Band gap
- Sm2Ti2S2O5: 2.0 eV
- SmSF: 2.53 eV
- samarium orthoniobate (SmNbO4): 4.95 eV
- samarium ferrite (SmFeO3): 2.06 eV